It takes 2.02 eV to lift an electron across the gap of BaCu3InS4.

The accepted value for the gap of Cu3TaSe4 is 2.35 eV.

$E_g$(Cu2Sn3S7) = 0.93 eV.

The valence and conduction bands of Cu2PHO5 are separated by 3.2 eV.

Rb2TiCu2S4 has a 2.19 eV gap.

Another example is Sr0.95Ti0.95Cu0.05O3, with a gap of 3.27 eV.

Take the gap of Cu3N to be about 1.75 eV.

The valence and conduction bands of Cu2.09Zn1.06Ge0.95Se4 are separated by about 1.31 eV.

Consider CuSeO3, which has a gap of 3.9 eV.

For Cu2GeSe3, the gap is 0.78 eV.